compound	unit cell (experimental)
RbCr2BiO8 (Pnna, 293 K)	a = 10.08 Å, b = 13 Å, c = 5.77 Å, 15.8 Å³ per atom
SiO2 (P3221, 298 K)	a = 4.91 Å, c = 5.4 Å, 12.6 Å³ per atom
ZnH12C3S4N6O4 (Pca21, 292 K)	a = 11.17 Å, b = 7.8 Å, c = 15.54 Å, 11.3 Å³ per atom
ZnAg2P2O7 (P42/mnm)	a = 7.74 Å, c = 10.5 Å, 13.1 Å³ per atom
C6H7O4N5S (P-1, 298 K)	10.4 Å³ per atom
Er2AlSi2 (Immm)	a = 4.01 Å, b = 5.72 Å, c = 8.53 Å
TlF (Pma2)	a = 5.17 Å, b = 6.09 Å, c = 5.49 Å, 21.6 Å³ per atom
VCdAgO4 (Pnma)	a = 9.79 Å, b = 6.99 Å, c = 5.44 Å, 13.3 Å³ per atom
SbPd (P63/mmc)	a = 4.08 Å, c = 5.59 Å, 20.1 Å³ per atom
Mg2P2O7 (P21/c)	10.8 Å³ per atom
Ba2FeMoO6 (Fm-3m)	a = 8.07 Å
CeAu3Al7 (R-3c, 295 K)	c = 21.1 Å